| Compound | $E_g$ (eV) |
|---|---|
| strontium plumbate | 1.76 |
| neodymium hafnium oxide | 5.0 |
| Bi2MoO6 | 2.7 |
| Ga1.2In0.8O3 | 3.82 |